How wide is the forbidden gap in In0.821Ga0.179As? It's 0.54 eV. InBr has a forbidden gap of approximately 2.13 eV.